CoAs is a metal, with no forbidden gap.

With a forbidden gap of about 0.9 eV, OsAs2 is a semiconductor.

NaAsS2 is characterized by a forbidden gap of approximately 2.23 eV.

What is the forbidden gap of PrOs4As12? It has none, as it is a metal.